formula	value (experimental) [GPa per 10 at.% Al]
Ni (Fm-3m): Change in the shear constant (c11-c12)/2 of fcc Ni for each 10 at.% Al in solid solution (negative means softer), from a linear fit to measurements on 0, 12.69 and 14.69 at.% Al, the alloys taken only at high temperatures where they are single phase	-1.715